{"formula": "Zn (P63/mmc): Initial slope dTm/dP of the melting (freezing) temperature of zinc with pressure, near 1 atm; positive means the melting point rises under pressure", "source": "experimental", "value [K/atm]": 0.0043}